Experimental results

In the laboratory, SnMo6S8 (R-3) shows a unit cell of a = 9.164 Å, c = 11.38 Å, 18.39 Å³ per atom.
In the laboratory, Ag2CuAlF7 (Imma, powder) shows a unit cell of a = 7.109 Å, b = 10.22 Å, c = 7.684 Å.